Table 9. Band gap of some solids
Material	Eg (eV)
Cs2SnCl4.86Br1.14	4.03
SrSnP	0
RhSn2	0
K2ZnSn2Se6	1.71
BaSn(PO4)2	3.65
Cs2SnGeBr6	1.9
SnMo6S8	0
BaGa2SnSe6	1.95
tin sesquisulfide (Sn2S3)	1.1
USn3	0